P₃Pd₇ is a metal (E_g = 0 eV). CePd₂Al has a gap of 0 eV. It is a metal. Pd₂ZrIn is a metallic conductor, and has no gap. Ta₄Pd₃Te₁₆ has a gap of 0 eV. It is a metal. AsPd₂ is a metal, with no gap. Li₂PdO₃ is a semiconductor with a gap of 2.29 eV. Ge₂Pd₂Yb has no gap: it is a metal. For YPd₂Pb, the gap is zero. Pd₂HfIn has no gap: it is a metal. CaPd₂P₂ is a metallic conductor, and has no gap.